Energy gap
- In0.99Ga0.01As: 0.41 eV
- InGaS3: 2.73 eV
- LaIn4Au2: 0 eV
- In(PO3)3: 5.6 eV
- HgIn2Se4: 1.45 eV
- InP: 1.35 eV